Rb3AuP2Se8 is a semiconductor whose gap is approximately 2.22 eV.

Eg(In4Se3) = 0.65 eV.

Zn5CdSe6 possesses a gap of around 2.43 eV.

NaYbSe2 is a semiconductor whose gap is 1.9 eV.